NaIn5S8 has a 2.4 eV bandgap. InBO3's bandgap is 5.3 eV. The bandgap of In3As2P is approximately 0.7 eV. In4S5 possesses a bandgap of 0.9 eV. Ce2IrIn8 is a metal (E_g = 0 eV). How wide is the bandgap in Hg5In2Te8? It's about 0.7 eV. Consider Ba2YInSe5, which has a bandgap of 2.31 eV. Another example is GaInO3, with a bandgap of 3.3 eV. In2Mo15Se19 is metallic, so its bandgap is 0 eV. What is the bandgap of Ti2InN? It has none, as it is a metal.